Mn is a metallic conductor, and has no gap.

The gap in Cs2MnP2Se6 amounts to 2.19 eV.

For UMn2, the gap is zero.

CsMg0.25W1.75O6 exhibits a gap of around 3.5 eV.